zinc tin diarsenide
Band gap: 0.7 eV

Cu2HgSnS4
Band gap: 0.9 eV

stannic oxide
Band gap: 3.6 eV

TaIrSn
Band gap: 2.4 eV